| Crystal | $E_g$ (eV) |
|---|---|
| Ag2GeO3 | 1.8 |
| Ba3Sc2Cu2S2O5 | 3.27 |
| SmInO3 | 4.12 |
| YbAlO3 | 5.0 |
| CeSbSe2O | 0.6 |
| Ti0.993V0.007O2 | 3.18 |